Tl3AsSe3 is a semiconductor with an energy gap of about 1.3 eV.

Zn0.25Mn0.75Ga2Se4 is a semiconductor with an energy gap of around 2.52 eV.

It takes 1.99 eV to lift an electron across the energy gap of Zn0.33Cd0.67Se.

Consider Eu4O4Se3, which has an energy gap of 1.26 eV.